CaB6's band gap is approximately 1.0 eV. The band gap of Ba2Ca(BO2)6 is 6.97 eV. E_g(Ca12Al14O33) = 7.0 eV. The band gap of CaC6 is 0 eV, as it is metallic. CaBi3 has no band gap: it is a metal. Take the band gap of CaO to be 7.0 eV. The conduction band of Ca3Mn2O7 lies approximately 1.29 eV above its valence band. Consider CaMnO3, which has a band gap of around 1.55 eV. E_g(CaTa4O11) = 4.4 eV. Ca3GeO exhibits a band gap of about 0.8 eV.